Cu₂V₂O₇ exhibits a band gap of 2.2 eV. Sn₃PO₄F₃ possesses a band gap of 4.31 eV.